It takes approximately 3.8 eV to lift an electron across the bandgap of Sr2GaNbO6. GaAs0.6P0.4's bandgap is around 1.91 eV. Cu0.675Ga0.62Ge0.365S2 has a 2.24 eV bandgap. Consider In0.821Ga0.179As, which has a bandgap of 0.54 eV. Zn0.25Mn0.75Ga2Se4 (Eg = 2.52 eV) is a semiconductor. The valence and conduction bands of AgGaSiSe4 are separated by 2.63 eV.